composition, source, value [kcal/mol]
"Pd (Fm-3m, 1273 K): Excess partial molar Gibbs energy of V at infinite dilution in solid Pd at 1000 °C, per mole of V (negative means dissolving V is more favourable than in an ideal solution)", experimental, -36.4
"GaP (F-43m): Interaction parameter Ω of GaP-GaAs solid solutions, with mixing enthalpy = Ω x(1-x) and positive meaning endothermic; one of four model-dependent literature fits to measured phase boundaries", experimental, 0.368
"GeO2 (P3121, 298 K): Enthalpy of transition at 298 K from hexagonal (quartz-type) GeO2 to tetragonal rutile-type GeO2 (P42/mnm, the undistorted ambient-pressure parent of the CaCl2-type Pnnm form), per mole of GeO2: H(rutile-type) minus H(quartz-type), negative meaning that the rutile-type form lies lower; uncertainty 0.34 kcal/mol", experimental, -6.08
"BeO (P63mc, powder, 2380 K): Enthalpy of the transition from wurtzite (alpha) BeO to tetragonal P42/mnm (beta) BeO at about 2107 °C, H(beta) minus H(alpha) per mole of BeO; positive means the beta phase lies higher (uncertainty about 18%)", experimental, 1.3
"GaP (F-43m): Interaction parameter Ω of GaP-GaAs solid solutions, with mixing enthalpy = Ω x(1-x) and positive meaning endothermic; one of four model-dependent literature fits to measured phase boundaries", experimental, 0.4
"InP (F-43m): Mixing-enthalpy interaction parameter Omega = dH_mix/[x(1-x)] of disordered zinc-blende In(1-x)Ga(x)P at x = 0.5, per mole of cation-anion pairs, relative to InP and GaP; positive means endothermic mixing. Indirect, from a fit to measured liquidus and solidus lines (second of four quoted experiments)", experimental, 3.5
"InP (F-43m): Interaction parameter Omega of the disordered InP-GaP solid solution at x = 0.5, with mixing enthalpy = Omega x(1-x) per mole of cation-anion pairs (positive means endothermic); inferred from high-temperature experimental data (uncertainty 1 kcal/mol)", experimental, 3
"HgTe (F-43m): Regular-solution interaction parameter W of solid HgTe(1-x)Se(x), with excess Gibbs energy of mixing W x(1-x) per mole of formula units (positive means mixing is unfavourable), fitted to the measured HgTe-HgSe liquidus", experimental, 0.7